{"formula": "RbI (Fm-3m, 298 K): Equilibrium limit of the rock-salt Rb1-xCsxI solid solution at 25 °C, given as the RbI mole fraction (1-x) at the RbI-rich edge of the RbI-CsI miscibility gap; with more than about 7.8% of Rb replaced by Cs, a CsI-rich phase separates", "source": "measured", "value [mole fraction RbI]": 0.922}
{"formula": "CsI (Pm-3m): Solubility limit of Rb in CsCl-type CsI at 25 °C: the largest fraction of Cs replaced by Rb before the miscibility gap with rock-salt RbI begins", "source": "measured", "value [mole fraction RbI]": 0.163}